Table 9. Forbidden gap of some solids
Material	E_g (eV)
Ho₄O₄Se₃	1.34
BaHgGeSe₄	2.49
Tl₂Mo₆Se₆	0
KBiSe₂ (alloy)	0.84
Rb₂CdP₂Se₆	2.58
Sb0.4Bi0.6SeI	1.34